Measured properties

Q: What unit cell has been measured for C5N6O5 (P212121, 293 K)?
A: a = 7.853 Å, b = 8.791 Å, c = 12.229 Å.

Q: What unit cell has been measured for Pd2.696Au0.448Sn0.856 (Pm-3m)?
A: a = 3.994 Å.

Q: What unit cell has been measured for Sr2CrO4 (I4/mmm, powder)?
A: a = 3.819 Å, c = 12.505 Å.

Task: give the experimental result for Dy4Mo4O11 (Pbam, 293 K).
Answer: unit cell a = 10.706 Å, b = 15.872 Å, c = 5.664 Å, 12.66 Å³ per atom

Task: give the experimental result for Nd4Au2O9 (Pbcn).
Answer: unit cell a = 11.981 Å, b = 6.147 Å, c = 11.964 Å, 14.69 Å³ per atom

Task: give the experimental result for CrPb5O8 (P21/c).
Answer: unit cell 17.86 Å³ per atom

Task: give the experimental result for Eu5In2Sb6 (Pbam, orthorhombic Ca5Ga2As6-type, 300 K).
Answer: unit cell a = 12.516 Å, b = 14.598 Å, c = 4.633 Å

Q: What unit cell has been measured for C9H11AlN2 (C2/m, 100 K)?
A: 9.94 Å³ per atom.